What is the gap of Ca₂PbO₄? It is 2.94 eV. For Pb₂GeSe₄, $E_g$ = 1.42 eV. What is the gap of PbSb? It has none, as it is a metal. The gap in Pb₅Sb₈S₁₇ amounts to approximately 1.5 eV. TlPb₂Br₃I₂ possesses a gap of 2.53 eV. $E_g$(Pb₃MgNb₂O₉) = 3.41 eV. It takes 2.4 eV to lift an electron across the gap of Pb0.9Cd0.1I2. It takes around 1.6 eV to lift an electron across the gap of Pb₃Sb₈S₁₅. Ag₅Pb₂O₆ has no gap: it is a metal. The accepted value for the gap of PbSeO₃ is about 3.17 eV.